$E_g$(NH4Be2BO3F2) = 8.12 eV. Ni3N is a metallic conductor, and has no forbidden gap. For ThNF, the forbidden gap is 3.0 eV. Zn0.9Ga0.1N0.1O0.9 has a forbidden gap of about 2.82 eV. Take the forbidden gap of Mn0.47Zn0.53SiN2 to be 3.8 eV. The accepted value for the forbidden gap of Zr2.86N3.52O0.48 is around 1.75 eV.